Li₂ZnGeS₄
Bandgap: 4.07 eV

rhenium sulfide selenide
Bandgap: 1.39 eV

KB₃P₂S₁₀
Bandgap: 3.49 eV

titanium trisulphide (TiS₃)
Bandgap: 1.07 eV

La0.92Bi1.08S3
Bandgap: 0.98 eV

NaSnAsS₄
Bandgap: 2.17 eV